The bandgap is 0 eV for URhGa, 0 eV for UPd2Sn, 0 eV for uranium diantimonide and 0.1 eV for U3Bi4Ni3.